| Compound | Forbidden gap (eV) |
|---|---|
| Rb2SnBr3Cl3 | 3.14 |
| LaOBr | 5.35 |
| LaBrC | 0 |
| Y2C2Br2 | 0 |